Bandgap
- InGaZn9O12: 3.02 eV
- zinc indium selenide (ZnIn2Se4): 1.82 eV
- Ga1.8In0.2O3: 4.36 eV
- Ga0.85In0.15Se: 1.89 eV
- thallium indium sulfide: 2.2 eV
- hexaindium heptasulfide (In6S7): 0.64 eV
- CuInS1.2Se0.8: 1.16 eV
- CePt2In7: 0 eV
- Cu3Cd2In3S8: 1.43 eV
- Zn3GaInS6: 3.26 eV